## SrHfO3 (Pnma)
Measured results
Ce3+ Stokes shift: 0.84 eV